For europium orthoniobate (EuNbO4), the bandgap is around 4.73 eV.

KH3(SeO3)2 is characterized by a bandgap of around 4.88 eV.

What is the bandgap of ZnCd3O4? It is 2.8 eV.

NdNiO3 has a bandgap of about 0.2 eV.